The accepted value for the band gap of YCuTe2 is approximately 0.6 eV. Cu2GeS1.8Se1.2's band gap is 1.43 eV.